Experiment gives YFeO3 (Pnma, assuming a direct gap, at an unstated temperature, from a Tauc plot of absorption, on a nanopowder) an optical gap of 2.42 eV. Experiment gives Ga1.99Si0.01O3 (C2/m, doped, monoclinic beta, HAXPES) an optical gap of 4.97 eV. Experiments find that V2O3 (C2/c, roughly, at 100 K, by reflectance and ellipsometry, on a polycrystalline film) has an optical gap of 0.5 eV. Experiment gives Ge0.41Sn0.59O2 (P42/mnm, ellipsometry) an optical gap of 3.95 eV. Experiment gives Cu2O (Pn-3m, cuprite, cubic Pn-3m, Cu K-edge RIXS, 300 K) an optical gap of 2.0 eV. Experiment gives CeSF (P4/nmm, at an unstated temperature, by optical spectroscopy) an optical gap of 2.08 eV. Experiment gives GaSe (P-6m2, film, 2 layers, photoluminescence) an optical gap of 2.4 eV. Experiments find that Nd4Se3O4 (Amm2, roughly, at an unstated temperature, by diffuse reflectance) has an optical gap of 1.9 eV.